AgGaSe2 has a wider gap (1.8 eV) than Ga0.75In0.25Sb (0.5 eV).

LiGaS2 (E_g = 4.15 eV) is a wide-gap material.

The conduction band of SrGa2Te4 lies around 0.93 eV above its valence band.

The gap of HgGa2Se4 (1.95 eV) is narrower than that of Ga1.8In0.2O3 (4.36 eV).

CdGa2S2Se2 exhibits a gap of around 2.67 eV.

BaGa2GeS6 has a gap of 3.26 eV.

LiGaSiS4 exhibits a gap of approximately 4.11 eV.

How wide is the gap in Zn0.76Ga0.24N0.24O0.76? It's around 2.83 eV.